The energy gap is 1.35 eV for zinc gallium telluride (ZnGa2Te4), 1.53 eV for Zn3Ga2Te6, 0.9 eV for Ga0.6In0.4As, 0.72 eV for Ga0.5In0.5As, 2.38 eV for PbGa2S4 and 2.45 eV for thallium gallium disulfide.